Table 2. Band-gap energy of some solids
Material	Eg (eV)
CuAgZnSnS4	1.4
TlGaSn2Se6	1.86
SnS0.8Se1.2	1.53
URuSn	0
HfNi2Sn	0
Sn1.03Te	0.21